Bi3Te
Forbidden gap: 0 eV

BiOBr0.375I0.625
Forbidden gap: 1.76 eV

LaOBiS2
Forbidden gap: 1.0 eV

Sr2F2Bi0.667S2
Forbidden gap: 1.85 eV

manganese bismuth
Forbidden gap: 0 eV

bismuth silicon oxide (Bi12SiO20)
Forbidden gap: 3.25 eV

Bi2Te2Se
Forbidden gap: 0.3 eV

C18H42Bi2I9N3
Forbidden gap: 2.02 eV

bismuth manganese trioxide
Forbidden gap: 0.9 eV

Hg4BiSe2Cl5
Forbidden gap: 2.53 eV